For chromium sulfide bromide, E_g = 1.5 eV.

The bandgap of Cr₃B₂ is 0 eV, as it is metallic.

The conduction band of cadmium selenochromite lies around 1.3 eV above its valence band.

Neodymium chromite (NdCrO₃) possesses a bandgap of approximately 3.1 eV.